LaYbS3 has a 1.6 eV bandgap. The bandgap of LaMg2 is 0 eV, as it is metallic. What is the bandgap of lanthanum monosilicide? It has none, as it is a metal. LaPt3Si has no bandgap: it is a metal. Lanthanum lutetium oxide is known to have a bandgap of 5.6 eV. For LaFe4As12, the bandgap is zero. Consider LaMnPO, which has a bandgap of 1.0 eV. LaIrSi3 is a metal ($E_g$ = 0 eV). La3Ni4Si4 is a metallic conductor, and has no bandgap. La7Pd3 is a metal, with no bandgap.